Zr5Si3 (P63/mcm, polycrystal): Solubility limit of Al substituting for Si in Zr5Si3 at 600 °C, as a percentage of all atoms (15 at.% is about Zr5Si1.8Al1.2) | measured | value 15 at.% Al
CoSi2 (Fm-3m, 1173 K): Amount of Al that dissolves in CoSi2, in place of Si, at 900 °C: Al content (of all atoms) of the CoSi2 layer grown between Si and the ternary Al-Co-Si alpha phase in an AlCo/Si diffusion couple. Three probe points give 8.5 to 8.7 at.%, about one Si site in eight. It is a dissolved amount, not an energy | measured | value 8.6 at.% Al
Rh (Fm-3m, 1123 K): Equilibrium solubility of Al in solid fcc Rh at 850 degC, in atomic percent Al, beyond which the AlRh phase forms (a solubility limit from the measured phase diagram, not an energy) | measured | value 6 at.% Al